Table 4. Band gap of some solids
Material	E_g (eV)
Nb3Pt	0
Nb2AlC	0
Pb2Nb2Se4O15	3.15
FeNbO4	2.05
Nb3Au	0
CaBi2Nb2O9	3.46